Cd0.9766Zn0.0234Te is known to have a band gap of 1.51 eV. The valence and conduction bands of Sr2ZnGe2O7 are separated by around 4.31 eV. The accepted value for the band gap of KZn2BO3Cl2 is approximately 6.39 eV. ZnS0.7O0.3 is known to have a band gap of around 3.1 eV. BaZnGeSe4's band gap is 2.46 eV. Zinc silicon arsenide (ZnSiAs2) has a band gap of 1.7 eV.